Measured properties

When C9H10AuN4 (P-1, 173 K) is measured, the unit cell is 10.69 Å³ per atom.
Researchers measured CaCO3 (R-3c) and found that its unit cell is a = 4.98 Å, c = 17.019 Å, 12.19 Å³ per atom.
When RbCNO (I4/mcm) is measured, the unit cell is a = 6.35 Å, c = 7.38 Å.
When Ti2Ni (Fd-3m) is measured, the unit cell is a = 11.319 Å, 15.11 Å³ per atom.
When C5H6O4S3 (C2/c, 293 K) is measured, the unit cell is 11.83 Å³ per atom.
Researchers measured C8H3F5N (P-1, 153 K) and found that its unit cell is 11.07 Å³ per atom.
Researchers measured CeRhIn5 (P4/mmm, tetragonal HoCoGa5-type, 1.9 K) and found that its unit cell is a = 4.638 Å, c = 7.521 Å.
When EuPdIn4 (Cmcm) is measured, the unit cell is a = 4.548 Å.
When Na (Im-3m, 78 K) is measured, the unit cell is a = 4.235 Å, 37.98 Å³ per atom.
Researchers measured Sr2ZrTiO6 (Pm-3m) and found that its unit cell is a = 4.001 Å.
When Ca2NaIO6 (P21/c, powder, 293 K) is measured, the unit cell is a = 5.538 Å, b = 5.791 Å, c = 9.605 Å.
When Zn36Ga5Ni8 (P-43m) is measured, the unit cell is a = 8.848 Å, 14.14 Å³ per atom.